{"formula": "Cu0.6Co0.3Zn0.1Fe2O4 (Fd-3m, powder, cubic spinel)", "source": "lab-measured", "unit cell": "a = 8.415 Å"}
{"formula": "La16Al13 (P-62m, powder, hexagonal La16Al13 type)", "source": "lab-measured", "unit cell": "a = 9.17 Å, c = 11.229 Å"}
{"formula": "U2NiSi3 (P6/mmm)", "source": "lab-measured", "unit cell": "a = 3.979 Å, c = 3.949 Å"}
{"formula": "Ta2PdSe6 (C2/m, layered monoclinic, 100 K)", "source": "lab-measured", "unit cell": "a = 12.418 Å, b = 3.369 Å, c = 10.395 Å"}